| Compound | E_g (eV) |
|---|---|
| Rb₂Cd(SeO₃)₂ | 4.75 |
| gallium tantalate (GaTaO₄) | 4.61 |